Table 4. Bandgap of some solids
Material	E_g (eV)
CdCr2Se4	1.3
Cr	0